Laboratory data

ErBi (Fm-3m, give or take 0.052, at 300 K, by direct isoperibolic calorimetry) by measurement -> formation enthalpy -180 kJ/mol
Cu2.4Ni0.6Sn (Fm-3m, 298 K) by measurement -> formation enthalpy -46.81 kJ/mol